Reported measurements

Experiment gives C4H12F4O2S2Sn2 (P-1, 100 K) a unit cell of a = 5.672 Å, b = 7.76 Å, c = 7.88 Å.

Experiment gives C24H16F3I3N2 (Pbca, 173 K) a unit cell of a = 7.42 Å, b = 17.83 Å, c = 35.892 Å.

Experiments find that TeH6C2SBr4 (P-1, 120 K) has a unit cell of 18.30 Å³ per atom.

Experiment gives Gd2Ru2O7 (Fd-3m, powder, cubic pyrochlore) a unit cell of a = 10.234 Å.

Experiment gives SnH8C4Br4O2 (Pbcn, 298 K) a unit cell of a = 8.768 Å, b = 11.293 Å, c = 11.175 Å, 14.56 Å³ per atom.

Experiments find that NpSi2 (I41/amd) has a unit cell of a = 3.968 Å, c = 13.715 Å.

Experiments find that HgH10C5Br4N2O (P21/c, 296 K) has a unit cell of 14.40 Å³ per atom.

Experiments find that Na3NpO4 (Fmmm, powder, 295 K) has a unit cell of a = 6.673 Å.